- Ga2O3 (R-3c, film): Approximate largest fraction x of Ga replaced by In in phase-pure corundum (InxGa1-x)2O3 grown by molecular beam epitaxy at 775 °C; supplying more In did not raise it. This is a solubility limit under these growth conditions, not an equilibrium one: value (measured) 0.08 In fraction x of cation sites